E_g(Mn0.55Zn0.45GeN2) = 2.6 eV. For MoN, the bandgap is zero. Ni3N is a metal (E_g = 0 eV). LaTaO2N is known to have a bandgap of 1.9 eV. Take the bandgap of C28H20F4N6 to be approximately 0.81 eV. K2HC3N3O3 (E_g = 4.94 eV) is a wide-gap material. Li0.95Zn0.05Ge1.95Ga0.05N3 is a wide-gap material. Its bandgap is around 3.81 eV. The accepted value for the bandgap of Hg(CNO)2 is approximately 4.4 eV. What is the bandgap of LaZrO2N? It is about 2.8 eV. C4H8N2O3's bandgap is 4.95 eV.